Table 6. Band gap of some solids
Material	E_g (eV)
ErAgGe	0
RbEuAsS3	2.0